Laboratory data

| formula | unit cell, measured |
|---|---|
| CaB6 (Pm-3m) | a = 4.15 Å |
| GdCuIn (P-62m) | a = 7.46 Å, c = 4 Å |
| Ba3HoRu2O9 (P63/mmc) | a = 5.88 Å, c = 14.51 Å, 14.5 Å³ per atom |
| As2O3 (P21/c) | 15.3 Å³ per atom |